Band-gap energy
- Tl2Pt3: 0 eV
- Pb4Pt: 0 eV
- rubidium hexaiodoplatinate: 1.33 eV
- platinous sulfide: 0.64 eV
- UPt2: 0 eV
- platinum digermanide: 0 eV